Band gap
- bismuth sulfochloride: 1.89 eV
- Tl₂Ge₂S₅: 2.6 eV
- Rb₂Gd₄Cu₄S₉: 1.94 eV
- silver sulphate: 3.86 eV